The band gap is 1.92 eV for Ba2As2S4.8Se0.2, 3.5 eV for BaSrZnWO6, 7.52 eV for BaAlBO3F2 and 2.63 eV for BaCrO4.